MoH2Te2O8 is a wide-gap material with a band gap of around 3.39 eV.

H2 is known to have a band gap of 15.0 eV.

NaH3(SeO3)2 is a wide-gap material with a band gap of 4.95 eV.

For MnAs3H4S6N, the band gap is 2.08 eV.

The accepted value for the band gap of CH4N2O is around 6.18 eV.

The band gap of C30H38N2O2S2 is approximately 2.52 eV.